| Material | $E_g$ (eV) |
|---|---|
| PuP | 0 |
| Pu2TeO2 | 0.65 |